LiIO3 ($E_g$ = 4.37 eV) is a wide-gap material. Co(SbO3)2 has a band gap of around 1.82 eV. The accepted value for the band gap of LiInO2 is about 4.0 eV. The band gap of ZrSiO4 is around 6.5 eV. GdCrO3 has a band gap of 3.21 eV. Take the band gap of SmHfO2N to be about 2.85 eV. The accepted value for the band gap of Zn4B6O13 is 5.8 eV. Y2InSbO7 and Ba5(BO3)3F have band gaps of 2.62 and 5.3 eV, respectively. The band gap of PbSbO2I is 2.48 eV.